Experimental results

By experiment, one obtains for WS2 (P63/mmc, monolayer) an in-plane stiffness of 188 N/m.